Values from experiment

## NdNi4Si (Cmmm, roughly, of the Nd moments, from magnetic measurements, for Nd)
Experimental results
Curie temperature: 12 K

## Ni2MnSn (Fm-3m, roughly, of the Mn moments, by SQUID magnetometry, on a polycrystal, for Mn)
Experimental results
Curie temperature: 340 K

## STeU (Pnma, by magnetisation measurements, on a single crystal)
Experimental results
Curie temperature: 85.1 K

## Mn3GaC (Pm-3m, with antiferromagnetic order below about 150 K)
Experimental results
Curie temperature: 246 K

## CeRh3B2 (P6/mmm, of the Ce moments, for Ce)
Experimental results
Curie temperature: 115 K

## CrO6OsSr2 (R-3, roughly, by SQUID magnetometry, on a polycrystal)
Experimental results
Curie temperature: 725 K

## Cr2Te3 (P-31c, from a modified Arrott plot, on a single crystal)
Experimental results
Curie temperature: 170.2 K

## CrGeTe3 (R-3, by heat capacity, on a single crystal)
Experimental results
Curie temperature: 66 K

## TbCrO4 (I41/amd)
Experimental results
Curie temperature: 22 K